Energy gap
- CuAuSe4: 0.52 eV
- AuTeI: 0.9 eV
- Au5Sn: 0 eV
- CaAu5: 0 eV